Rb₂LiVO₄ ($E_g$ = 3.8 eV) is a wide-gap material. LiIn₂CuSe₄ is a semiconductor with a gap of 1.5 eV.